Consider KSbP₂S₆, which has a band gap of about 2.9 eV. What is the band gap of KGaGeSe₄? It is 2.32 eV.